| Crystal | E_g (eV) |
|---|---|
| Ba4Hf1.056Zr2.944S12 | 1.88 |
| OsSiZr | 0 |
| BaZr0.8Sn0.2O3 | 4.5 |
| BaHf0.64Zr0.36S3 | 1.96 |
| KZrCuS3 | 1.4 |
| BaZrS3 | 1.81 |